For K2Hg3Sn2S8, Eg = 2.4 eV. The band gap in Cs2SnGeBr6 amounts to approximately 1.9 eV.